## NbSe2 (P63/mmc)
Experimental results
unit cell: a = 3.44 Å, c = 12.55 Å

## PbS (Fm-3m)
Experimental results
unit cell: a = 5.93 Å, 26.1 Å³ per atom

## EuI2 (Pbca)
Experimental results
unit cell: a = 7.83 Å

## Mg3Al2(SiO4)3 (Ia-3d, powder, 298 K)
Experimental results
unit cell: a = 11.46 Å

## Mg(SbO2)2 (P42/mbc, powder, 300 K)
Experimental results
unit cell: a = 8.46 Å, c = 5.92 Å

## Ir0.37Sn0.63O2 (P42/mnm, film)
Experimental results
unit cell: a = 4.61 Å, c = 3.17 Å

## Li2VF6 (P42/mnm, powder)
Experimental results
unit cell: a = 4.6 Å, c = 8.97 Å

## SrCo2(PO4)2 (P-1, powder, 295 K)
Experimental results
unit cell: a = 5.02 Å, b = 8.66 Å

## YbCu4Ag (F-43m, polycrystal)
Experimental results
unit cell: a = 7.07 Å

## RbScSe2O6 (P63mc, 298 K)
Experimental results
unit cell: a = 5.59 Å, c = 12.23 Å, 16.6 Å³ per atom

## HoHTe (P-6m2)
Experimental results
unit cell: c = 4.15 Å

## Na2Si4SnH4O13 (Pbcn, 175 K)
Experimental results
unit cell: a = 8.79 Å, b = 7.45 Å, c = 16.48 Å, 11.2 Å³ per atom

## TlSbS2 (P-1)
Experimental results
unit cell: a = 6.12 Å, b = 6.29 Å, c = 11.84 Å

## C4HBr2S (C2/c, 293 K)
Experimental results
unit cell: 18.1 Å³ per atom

## CuInTe2 (I-42d, powder)
Experimental results
unit cell: a = 6.2 Å, c = 12.42 Å

## Yb5Ge4 (Pnma, powder, orthorhombic Gd5Si4 type)
Experimental results
unit cell: a = 7.34 Å, b = 14.96 Å, c = 7.83 Å